Researchers measured Mg (P63/mmc) and found that its melting point is 923 K. Researchers measured NdCd (Pm-3m) and found that its melting point is 1313 K. Researchers measured Rb2TeBr6 (Fm-3m) and found that its melting point is 959 K. Researchers measured C14H30 (P-1) and found that its melting point is 279 K. Researchers measured C6H3Br3 (P212121) and found that its melting point is 395 K. Researchers measured CeSi (Pnma, polycrystal) and found that its melting point is 1903 K. When YNi5 (P6/mmm, polycrystal) is measured, the melting point is 1703 K. Researchers measured U (Im-3m) and found that its melting point is 1404 K.